Consider Ag₂SeO₃, which has a band gap of 3.72 eV. Another example is DyNbO₄, with a band gap of 4.93 eV.